Experimental results

compound	unit cell (measured)
FeC3SeO3 (P-1)	17.62 Å³ per atom
Na3WN3 (Cc)	a = 13.81 Å, b = 10.983 Å, c = 6.395 Å